Europium monoselenide ($E_g$ = 1.8 eV) is a semiconductor.

The band gap of germanium(II) selenide is about 1.16 eV.

GeS0.46Se0.54 is a semiconductor with a band gap of approximately 1.36 eV.

YVSe2O8 possesses a band gap of about 2.7 eV.

GePb4Se5 and tetraindium triselenide (In4Se3) have band gaps of 0.35 and 0.65 eV, respectively.